Xe (Eg = 9.3 eV) is an insulator. Ba₂CoWO₆ is a semiconductor. Its energy gap is 2.46 eV. BaSrZnWO₆'s energy gap is around 3.5 eV. La₃WO₆Cl₃ is a wide-gap material whose energy gap is approximately 3.84 eV. Ba₂La₂Zn(WO₆)₂ is a wide-gap material with an energy gap of approximately 3.75 eV. Na₂W₄O₁₃'s energy gap is about 3.1 eV. Pb₂WO₅ (C2/m) is a wide-gap material. Its energy gap is 3.9 eV. W₂B has no energy gap: it is a metal. Eg(Cu₂WO₄) = 1.97 eV. What is the energy gap of W₃Re? It has none, as it is a metal.